Potassium dihydrogen phosphate (KH2PO4) possesses a bandgap of about 7.0 eV.

Sr2Sb2S3O2 exhibits a bandgap of 2.44 eV.

Rb1.56Ni0.78Ti7.22O16's bandgap is 2.45 eV.

Another example is gadolinium stannate, with a bandgap of 4.9 eV.

What is the bandgap of ScV0.3P0.7O4? It is approximately 3.94 eV.

Silver indium oxide is a semiconductor whose bandgap is approximately 1.92 eV.